Cu3AsS3 ($E_g$ = 1.0 eV) is a semiconductor. Ti2S is a metal ($E_g$ = 0 eV). Pd3Ag2S has no forbidden gap: it is a metal. UAsS is metallic, so its forbidden gap is 0 eV.